BiMnO3 possesses a band gap of about 0.9 eV.

Bi3O4Cl's band gap is around 2.8 eV.